CuRh2Se4 is a metal (E_g = 0 eV).

Rh has a band gap of 0 eV. It is a metal.

Rh4Sc5Si10 is a metal, with no band gap.

CeRhSi2 is a metallic conductor, and has no band gap.